La3Pd4Ge4 is a metal, with no bandgap. For La4Sb3, the bandgap is zero. For SrLa2Ti3O10, Eg = 3.14 eV. LaMgZn2 is a metal, with no bandgap. La3Ge2S8I is known to have a bandgap of around 3.1 eV. The valence and conduction bands of La5Ti2AgS5O7 are separated by 2.2 eV. Lanthanum chloride has a bandgap of 7.0 eV. LaRhSb is a metallic conductor, and has no bandgap. What is the bandgap of LaPt2? It has none, as it is a metal. Cs2NaLa0.995Ce0.005Br6 possesses a bandgap of about 5.95 eV.